SnSe0.7Te0.3
Band gap: 0.64 eV

Pb₂Nb₂Se₄O₁₅
Band gap: 3.15 eV